Values from experiment

composition	value (experimental) [Å^3 per atom per unit Fe fraction x/23]
Cr23C6 (Fm-3m): Slope of the measured volume per atom (cell volume over 116 atoms) of Cr23-xFexC6 against the Fe fraction of the metal atoms, x/23, from a linear fit to Shaw and Quarrell's data on carbides formed in steels: V = 10.385 - 0.390 (x/23) Å^3. Negative means that the lattice shrinks as Fe replaces Cr	-0.39